Tl₂SiSe₃'s bandgap is approximately 2.1 eV. For NaSc(SeO₃)₂, the bandgap is 5.5 eV. How wide is the bandgap in TlGaSe₂? It's 1.93 eV. PbSeO₃ is a wide-gap material. Its bandgap is 3.17 eV. How wide is the bandgap in Y4O4Se2.83? It's approximately 1.28 eV. It takes 2.06 eV to lift an electron across the bandgap of Cs₂SnP₂Se₆.